Going from K₃Rb₃Zn₄Sn₃Se₁₃ to Rb₂ZrCl₄Br₂, the energy gap rises from 2.6 eV to 3.78 eV.